Experimental results

As measured, MoSe2 (P63/mmc, 298.15 K) is found to have a standard entropy of 89.07 J/(mol K).

As measured, Os (P63/mmc, 298.15 K) is found to have a standard entropy of 32.56 J/(mol K).

Cu12Sb4S13 (I-43m, give or take 1, at 298 K, by electromotive force measurements) was studied experimentally, and its standard entropy equals 1090 J/(mol K).

BaS (Fm-3m, 298.15 K) was studied experimentally, and its standard entropy equals 78.2 J/(mol K).

Rb (Im-3m, 298.15 K) was studied experimentally, and its standard entropy equals 76.8 J/(mol K).

As measured, As2O3 (Fd-3m, 298.15 K) is found to have a standard entropy of 107.4 J/(mol K).

MnO2 (P42/mnm, 298.15 K) was studied experimentally, and its standard entropy equals 53.1 J/(mol K).

Cu8GeS6 (Pmn21, 298 K) was studied experimentally, and its standard entropy equals 515.4 J/(mol K).

As measured, Cr23C6 (Fm-3m, 298 K) is found to have a standard entropy of 609.6 J/(mol K).

As measured, CaO (Fm-3m, 298.15 K) is found to have a standard entropy of 38.1 J/(mol K).

As measured, PbTe (Fm-3m, 298.15 K) is found to have a standard entropy of 110 J/(mol K).

GdCl3 (P63/m, 298.15 K) was studied experimentally, and its standard entropy equals 151.4 J/(mol K).

As measured, HgSe (F-43m, 298.15 K) is found to have a standard entropy of 98.5 J/(mol K).

Cs2O (R-3m, 298.15 K) was studied experimentally, and its standard entropy equals 146.9 J/(mol K).

CrF3 (R-3c, 298.15 K) was studied experimentally, and its standard entropy equals 93.92 J/(mol K).

SiC (F-43m, 298.15 K) was studied experimentally, and its standard entropy equals 17 J/(mol K).